Reported measurements

When PbS (Fm-3m, powder) is measured, the unit cell is a = 5.934 Å. When PbCO3 (Pnma) is measured, the unit cell is a = 6.147 Å, b = 5.183 Å, c = 8.499 Å, 13.54 Å³ per atom. When RuS2 (Pa-3) is measured, the unit cell is a = 5.609 Å. When Y5Mo2O12 (C2/m) is measured, the unit cell is a = 12.238 Å, b = 5.718 Å, c = 7.484 Å. Researchers measured C8H13IN2O3 (P21/c, 296 K) and found that its unit cell is 10.72 Å³ per atom. Researchers measured HoNi0.64Ge2 (Cmcm, 295 K) and found that its unit cell is a = 4.095 Å, b = 16.286 Å, c = 4.03 Å. Researchers measured Y2Rh3Ga (R-3m, polycrystal) and found that its unit cell is a = 5.571 Å. Researchers measured NbSiAs (P4/nmm) and found that its unit cell is a = 3.491 Å, c = 7.899 Å. When Cu(ReO4)2 (C2/m, 295 K) is measured, the unit cell is c = 6.019 Å. When ZrS1.5Se0.5 (P-3m1) is measured, the unit cell is c = 5.925 Å. When C6H12PON3 (R3m) is measured, the unit cell is a = 9.28 Å, c = 7.301 Å, 7.89 Å³ per atom. Researchers measured Nd2Ta2O9 (P21/c) and found that its unit cell is 13.90 Å³ per atom. When GdCuSi (P6/mmm) is measured, the unit cell is a = 4.178 Å, c = 3.781 Å. Researchers measured C4H5O8N3 (P21/c, 100 K) and found that its unit cell is 10.77 Å³ per atom. When Rb3Cu2Bi5S10 (Pnnm) is measured, the unit cell is a = 14.571 Å, b = 17.819 Å, c = 4.069 Å, 26.41 Å³ per atom. When Li9Ga3P8O29 (P-3c1, 295 K) is measured, the unit cell is a = 9.729 Å, c = 13.583 Å, 11.36 Å³ per atom. When Pb2FeNbO6 (Cm, 300 K) is measured, the unit cell is a = 5.68 Å, b = 5.672 Å, c = 4.027 Å. Researchers measured Ba0.9Eu0.1ZrO3 (Pm-3m, 300 K) and found that its unit cell is a = 4.189 Å. When Li6VCl8 (Fm-3m, powder, 295 K) is measured, the unit cell is a = 10.294 Å. When Y2CuTe2S2O14 (P-1, 298 K) is measured, the unit cell is 13.27 Å³ per atom. Researchers measured CrH10S2N4O8 (P-1, 100 K) and found that its unit cell is 8.71 Å³ per atom. Researchers measured PbO (Pbcm) and found that its unit cell is a = 5.876 Å. Researchers measured C9H10MnNO5P (P21/c, 298 K) and found that its unit cell is 9.78 Å³ per atom. Researchers measured La3MnBi5 (P63/mcm, 193 K) and found that its unit cell is a = 9.714 Å, c = 6.488 Å.